| Material | $E_g$ (eV) |
|---|---|
| neptunium nitride (NpN) | 0 |
| BC2N | 2.0 |
| Ta0.5Hf0.5N0.5O1.5 | 2.27 |
| CuNbN2 | 1.3 |
| C16H24Cl4CuN2 | 2.53 |
| tin(IV) nitride (Sn3N4) | 1.55 |
| thorium nitride fluoride (ThNF) | 3.0 |
| Ca2BN2Cl | 3.99 |
| BaNbO2N | 1.7 |
| indium(III) nitride | 0.7 |